Na₃PS₄ is characterized by a band gap of 4.05 eV.

Na₆ZnSe₄ is known to have a band gap of 3.0 eV.

The conduction band of NaCl lies 8.7 eV above its valence band.

NaBr has a 7.5 eV band gap.

NaSnAsS₄ ($E_g$ = 2.17 eV) is a semiconductor.

For Na₃CuSnSe₄, $E_g$ = 2.07 eV.